Li2ZrTeO6
Band gap: 4.06 eV

Li2O2
Band gap: 3.0 eV

Li3GaN2
Band gap: 4.15 eV

LiVO3
Band gap: 3.1 eV

Li2WO4
Band gap: 4.1 eV

LiTaO3
Band gap: 4.7 eV